Forbidden gap
- CuGa0.25In0.75Se2: 1.13 eV
- KHfCuS3: 1.7 eV